Experimental results

compound & method & bulk modulus [GPa] \\
\hline
NbC0.964 (Fm-3m, 296 K) & experiment & 300.8 \\
C4H4N6O5 (P21/c, powder, 295 K) & experiment & 15 \\
B2O3 (Cmc21) & experiment & 169.9 \\
CaFeAsF (Cmme, powder, 40 K) & experiment & 89.4 \\